Values from experiment

compound, source, unit cell
Pu5Os3 (I4/mcm), measured, "a = 10.882 Å, c = 5.665 Å, 20.96 Å³ per atom"
CeMgPd (P-62m), measured, "a = 7.673 Å, c = 4.104 Å, 23.25 Å³ per atom"